K₂Cd₃Te₄ (E_g = 2.26 eV) is a semiconductor.

Another example is CsCdGdSe₃, with a band gap of approximately 2.6 eV.

The valence and conduction bands of Cd₄SiSe₆ are separated by 1.95 eV.

The band gap in Cd0.2945Hg0.7055Te amounts to about 0.22 eV.

Eu(CdSb)₂ is a semiconductor. Its band gap is around 0.52 eV.

Cd0.9Be0.1Te is a semiconductor whose band gap is about 1.72 eV.

Take the band gap of Li₂CdGeSe₄ to be 2.5 eV.

CdCl₂ (E_g = 6.4 eV) is an insulator.

CdIn₂Se₄ (α) has a wider band gap (1.51 eV) than CdSe0.4Te0.6 (1.4 eV).